Indium germanate (In2Ge2O7) possesses a band gap of 4.43 eV. The accepted value for the band gap of YRuO3 is 0.07 eV. For manganese sesquioxide, the band gap is around 0.45 eV. Bi2ZnOB2O6 has a band gap of around 3.03 eV. The band gap of Y4O4Se2.83 (1.28 eV) is narrower than that of Bi1.5Sb0.5YO4Cl (2.1 eV). Iron sesquioxide has a 2.2 eV band gap. Another example is neodymium stannate (Nd2Sn2O7), with a band gap of 3.5 eV. The conduction band of Sb4Cl2O5 lies 3.4 eV above its valence band. Ca2InSbO6 is characterized by a band gap of 4.5 eV.